Dysprosium sesquioxide (Dy2O3) (E_g = 5.0 eV) is a wide-gap material. Strontium pyrovanadate is a semiconductor. Its energy gap is 2.97 eV. Another example is GeO2 (rutile), with an energy gap of approximately 4.68 eV. La2Mn2Se2O3 has a 1.38 eV energy gap. The energy gap of silver indium oxide (1.92 eV) is narrower than that of PbBiO2Cl (2.55 eV).